Nb6C5 is metallic, so its energy gap is 0 eV.

For C6Li, the energy gap is zero.

E_g(Gd2CCl2) = 0.39 eV.

AgCNO (E_g = 4.0 eV) is a wide-gap material.

C24H56BiI9N4 exhibits an energy gap of 1.58 eV.

CeC2 has no energy gap: it is a metal.